Rh2O3 (I)
Band gap: 1.4 eV

La3Rh4Pb13
Band gap: 0 eV

HfRh3
Band gap: 0 eV

Rh4Sn13Sr3
Band gap: 0 eV

Rh2S3
Band gap: 0.8 eV

RhAs2
Band gap: 1.15 eV

Ce2RhIn8
Band gap: 0 eV

CrAsRh
Band gap: 0 eV

CeRhSi2
Band gap: 0 eV

RhV3
Band gap: 0 eV